Rb3Cu8S6 is a metal, with no bandgap. For KGaSnS4, the bandgap is approximately 2.1 eV. How wide is the bandgap in Li2PbGeS4? It's approximately 2.41 eV. The valence and conduction bands of BaHgSnS4 are separated by approximately 2.77 eV.